Energy gap
- AgBr: 2.6 eV
- RbAgSe4: 1.58 eV
- AgCl: 3.2 eV
- AgIn5Te8 (alloy): 0.99 eV